Rb₂Ba(MoO₄)₂
Gap: 4.4 eV

Rb₂CuCl₂Br₂
Gap: 1.88 eV

Rb₂SnCl₆
Gap: 4.42 eV

Rb₂PdC₂
Gap: 2.77 eV

Rb₂Cr₃As₃
Gap: 0 eV

Rb₂Sn₂S₈
Gap: 2.16 eV

RbPb₂Nb₃O₁₀
Gap: 2.6 eV

Rb₂Au₂Cd₂S₄
Gap: 2.81 eV

Rb₂TeCl₆
Gap: 2.38 eV

Rb₃Sb₂Br₉
Gap: 2.48 eV